It takes approximately 4.6 eV to lift an electron across the band gap of Ba2YTaO6. YPO4 (Eg = 8.1 eV) is an insulator.